Take the band gap of Hg₃Te₂UCl₆ to be around 2.6 eV. The accepted value for the band gap of CsPbBr0.6Cl2.4 is about 2.79 eV. The band gap is 2.42 eV in CsSnBrCl₂, against 2.04 eV in Ca₂CuO₂Cl₂. SrCl₂ has a band gap of about 7.5 eV. It takes 3.1 eV to lift an electron across the band gap of Ba1.724H2.447Cl. Eg(FeOCl) = 1.9 eV. KPb₂Cl₅ exhibits a band gap of 4.79 eV. CdCl₂ possesses a band gap of about 6.4 eV. The valence and conduction bands of SmOCl are separated by around 4.74 eV.